| Material | $E_g$ (eV) |
|---|---|
| CdSnAs2 | 0.26 |
| CdYb2S4 | 2.5 |
| CdHgC4(SN)4 | 3.27 |
| CsCdCl3 | 4.75 |